Table 1. Bandgap of some solids
Material	Eg (eV)
RuB2	0
RuGa2	0.42